The bandgap in Ag2PbGeS4 amounts to 1.68 eV. For AgAlO2, the bandgap is 2.95 eV. The bandgap is 2.18 eV in AgGaO2 (β), against 1.83 eV in Rb2Ag2GeSe4. Cs2AgBr2I is known to have a bandgap of about 3.53 eV. Ag2BaSnS4's bandgap is around 1.88 eV.